The conduction band of lutetium sesquioxide (Lu2O3) lies about 5.5 eV above its valence band.

Lutetium aluminium garnet exhibits a band gap of about 7.0 eV.

Os2Lu has a band gap of 0 eV. It is a metal.

The band gap of LuFeO3 is 2.06 eV.